potassium triniobate
Energy gap: 3.7 eV

Bi₁₂GeO₂₀
Energy gap: 3.25 eV

nickel orthovanadate
Energy gap: 2.29 eV

dicesium oxide
Energy gap: 2.0 eV